| Material | Band gap (eV) |
|---|---|
| AlSnBO4 | 3.73 |
| tantalum monoboride (TaB) | 0 |
| boron subphosphide | 3.3 |
| molybdenum borosilicide (Mo5SiB2) | 0 |